| Crystal | Band gap (eV) |
|---|---|
| KTiAsO₅ | 3.29 |
| Al₂SiO₅ | 9.4 |
| zinc metatitanate | 3.1 |
| lutetium orthovanadate | 3.8 |